## Rb2ReCl6 (Fm-3m, powder, 5 K)
Experimental results
unit cell: a = 9.868 Å

## HgCN5H2Cl (P21/c, 296 K)
Experimental results
unit cell: 12.29 Å³ per atom

## H10C6N4O (P-1, 123 K)
Experimental results
unit cell: 10.34 Å³ per atom

## Ti2P4C2NO17 (P1, 298 K)
Experimental results
unit cell: 14.56 Å³ per atom

## Cr2CdO4 (Fd-3m)
Experimental results
unit cell: a = 8.596 Å, 11.34 Å³ per atom

## NiH2SO5 (C2/c)
Experimental results
unit cell: 9.50 Å³ per atom

## TlBiP2S6 (P21, powder, 293 K)
Experimental results
unit cell: a = 6.622 Å

## CuBiW2O8 (P1)
Experimental results
unit cell: 13.12 Å³ per atom

## U2CuAs2H24O24 (P4/nnc)
Experimental results
unit cell: a = 7.18 Å, c = 20.857 Å, 10.14 Å³ per atom

## NbIrSn (F-43m)
Experimental results
unit cell: a = 6.178 Å

## Gd2Co3Al9 (Cmcm, powder)
Experimental results
unit cell: b = 7.495 Å

## Ba4As2.60 (I-43d)
Experimental results
unit cell: a = 9.973 Å

## TiPtGe (Pnma, powder)
Experimental results
unit cell: c = 7.503 Å

## CuAg (Fm-3m, 299 K)
Experimental results
unit cell: a = 3.881 Å

## NbO2 (I41/a)
Experimental results
unit cell: a = 13.698 Å, c = 5.976 Å, 11.68 Å³ per atom

## KLuW2O8 (C2/c, 293 K)
Experimental results
unit cell: 12.85 Å³ per atom

## CeAgSb2 (P4/nmm)
Experimental results
unit cell: a = 4.364 Å, c = 10.722 Å, 25.53 Å³ per atom

## Cs3AlAs2 (P21/c)
Experimental results
unit cell: 40.42 Å³ per atom

## Sr14Al8Ge3 (R-3)
Experimental results
unit cell: a = 11.966 Å, c = 40.103 Å, 33.15 Å³ per atom

## C24H24BiCl3S6 (P-1, 173 K)
Experimental results
unit cell: 12.01 Å³ per atom

## KVBP2HO9 (P-1, 295 K)
Experimental results
unit cell: 11.39 Å³ per atom

## C6H3F3 (C2/c, 233 K)
Experimental results
unit cell: a = 7.424 Å, b = 11.59 Å, c = 7.047 Å

## Yb2PbAu2 (P42/mnm, 293 K)
Experimental results
unit cell: a = 8.037 Å, c = 7.465 Å, 24.11 Å³ per atom

## NaAlSi2O6 (C2/c, 194 K)
Experimental results
unit cell: 10.04 Å³ per atom